For zinc telluride (ZnTe), the band gap is around 2.26 eV.

Cr₂Ge₂Te₆ is a semiconductor with a band gap of around 0.6 eV.

NaScTe₂ has a 1.2 eV band gap.

Cs₂Cd₃Te₄ is a semiconductor whose band gap is around 2.45 eV.

AgTe₃ is a metal (E_g = 0 eV).

E_g(samarium(II) telluride) = 0.63 eV.